Measured properties

According to lab measurements, In2S3 (I41/amd, powder, tetragonal, UV-vis diffuse reflectance) has a band gap of 1.93 eV.

According to lab measurements, AlGa3N4 (P63mc, 106 nm, spectroscopic ellipsometry, 300 K) has a band gap of 3.95 eV.

According to lab measurements, BaZrS3 (Pnma, ceramic, distorted perovskite, optical measurement) has a band gap of 1.85 eV.

According to lab measurements, AgInTe2 (I-42d) has a band gap of 0.96 eV.

According to lab measurements, VO2 (P21/c, film, monoclinic insulating (M1), spectroscopic ellipsometry, 296 K) has a band gap of 0.56 eV.

In the laboratory, AgInSe2 (I-42d, optical absorption edge, 80 K) shows a band gap of 1.24 eV.

According to lab measurements, MgTa2O6 (P42/mnm, absorption edge in optical transmission) has a band gap of 4.28 eV.

According to lab measurements, BaSr2Sc2Cu2S2O5 (I4/mmm, diffuse reflectance) has a band gap of 3.21 eV.